Laboratory data

Zn(CN)2 (Pn-3m, powder, cubic, head-to-tail disordered cyanide, 200 K) by measurement -> bulk modulus 36.1 GPa
Co3Mo3N (Fd-3m, powder) by measurement -> bulk modulus 350 GPa
Ta (Im-3m, 298 K) by measurement -> bulk modulus 196 GPa
V (Im-3m, polycrystal, 295 K) by measurement -> bulk modulus 151 GPa
CaMnO3 (Pnma, powder, orthorhombic perovskite) by measurement -> bulk modulus 154.4 GPa
MgO (Fm-3m, rocksalt) by measurement -> bulk modulus 161.6 GPa
HfTiO4 (Pbcn, ceramic, columbite-type (alpha-PbO2), disordered cations, 300 K) by measurement -> bulk modulus 147 GPa
LaNbO4 (C2/c) by measurement -> bulk modulus 111 GPa
PrP (Fm-3m, powder) by measurement -> bulk modulus 74 GPa
Zr3N4 (I-43d) by measurement -> bulk modulus 213 GPa
Fe3C (Pnma, powder, cementite, 298 K) by measurement -> bulk modulus 168 GPa
ZnWO4 (P2/c) by measurement -> bulk modulus 153 GPa